## Na3CoPCO7 (P21/m, powder)
Experimental results
unit cell: a = 8.89 Å, b = 6.62 Å, c = 5.15 Å

## CuH15C6N2Cl3O (Pnma, 298 K)
Experimental results
unit cell: a = 15.818 Å, b = 9.095 Å, c = 7.85 Å, 10.08 Å³ per atom

## Co3O4 (Fd-3m)
Experimental results
unit cell: a = 8.065 Å, 9.37 Å³ per atom

## Ba2La2CoW2O12 (R-3, powder, 295 K)
Experimental results
unit cell: a = 5.68 Å, c = 27.374 Å

## PrFe4P12 (Im-3, 300 K)
Experimental results
unit cell: a = 7.812 Å

## BaCd2As2 (P-3m1, powder)
Experimental results
unit cell: c = 7.693 Å

## C30H16N9 (P-1, 100 K)
Experimental results
unit cell: a = 7.727 Å, b = 13.142 Å, c = 13.315 Å

## Fe3O4 (Fd-3m)
Experimental results
unit cell: a = 8.395 Å, 10.56 Å³ per atom